The conduction band of FeTe2 lies around 0.92 eV above its valence band.

What is the bandgap of Ba3Fe2O5Cu2S2? It is 1.03 eV.

SrFe4As12 is a metal, with no bandgap.

SmFeO3 is a semiconductor with a bandgap of approximately 2.06 eV.